The accepted value for the energy gap of Ba₃S(GeOS₃) is 3.63 eV. For Cs₂HgGe₃S₈, the energy gap is 3.27 eV. Ge₃Rh₅ is a metal, with no energy gap. YbCu₂Ge₂ is a metal (Eg = 0 eV). The energy gap in Cu₂CdGeSe₄ amounts to 1.2 eV. PbGa₂GeS₆ is known to have an energy gap of 2.37 eV. HfGe₂ has an energy gap of 0 eV. It is a metal. For Ge₁₀Rh₄Y₅, the energy gap is zero. Sr1.3Pb0.7GeSe4 has a 1.65 eV energy gap. IrGe is a metal (Eg = 0 eV).